Consider C₃₀H₃₈N₂O₂S₂, which has a gap of about 2.52 eV. NaH₃(SeO₃)₂ (Eg = 4.95 eV) is a wide-gap material. H₂O has a wider gap (7.4 eV) than NH₄H₂PO₄ (6.8 eV). C₁₈H₄₂Bi₂I₉N₃ and C₈H₆Cl₂N₂ have gaps of 2.02 and 3.8 eV, respectively. CsH₃(SeO₃)₂ has a 4.77 eV gap. For Cu₆Si₆O₂₄H₁₂, Eg = 3.8 eV. Another example is Rb₂HC₃N₃O₃, with a gap of 4.96 eV. LuH₂ is a metallic conductor, and has no gap.